Table 2. Band gap of some solids
Material	Eg (eV)
Cs2SnI5.28Br0.72	1.29
CsAgSe4	1.63
Cs4GeP4S12	3.1
Cs4HgSe4HO0.5	1.7